DyMn2O5 is a semiconductor whose band gap is 1.78 eV. Cu3HoS3 has a band gap of 1.65 eV. What is the band gap of CuTlTe2? It is 0.9 eV. The conduction band of Cu6Ge6O24H12 lies 3.76 eV above its valence band. CuTe2I is a semiconductor with a band gap of 1.2 eV. What is the band gap of LaNi3Cu2? It has none, as it is a metal.